Values from experiment

compound	bulk modulus (lab-measured) [GPa]
SrF2 (Fm-3m, at 298 K, by ultrasonic pulse superposition, on a single crystal)	71